Reported measurements

Ni (Fm-3m, polycrystal): Critical Rh fraction x in fcc Ni(1-x)Rh(x) at which the ferromagnetic Curie temperature falls continuously to zero (ferromagnetic below this Rh content, no magnetic order above it) by measurement -> value 0.375 Rh atomic fraction